The accepted value for the band gap of KPb2Br5 is 4.12 eV. CsCdBr3 is a wide-gap material. Its band gap is approximately 4.1 eV. The accepted value for the band gap of Bi4Br3IO4 is 2.02 eV. With a band gap of about 7.5 eV, NaBr is an insulator. Take the band gap of Rb3Bi2Br9 to be around 2.62 eV. The conduction band of BiTeBr lies approximately 0.62 eV above its valence band.